tin(II) chloride (SnCl₂)
Band gap: 3.9 eV

TaIrSn
Band gap: 2.4 eV

Li₂ZnSnS₄
Band gap: 2.87 eV

cadmium metastannate
Band gap: 3.0 eV

USn₃
Band gap: 0 eV

Na₃CuSnSe₄
Band gap: 2.07 eV